BeO
Band gap: 10.6 eV

BeTe
Band gap: 2.8 eV

BiGdO3
Band gap: 2.25 eV

Bi2Te1.5S1.5
Band gap: 0.2 eV